Some typical values of the gap are 0.7 eV for indium(III) nitride, 2.8 eV for Ba3Sc1.5In0.5O5Cu2S2, 0 eV for indium, 1.09 eV for CuInS0.8Se1.2, 3.23 eV for Rb2InP2S7, 2.4 eV for NaIn5S8, 4.0 eV for lithium indium oxide, 2.7 eV for Bi2InNbO7, 0 eV for CeInCu2 and 0 eV for InMo3Se3.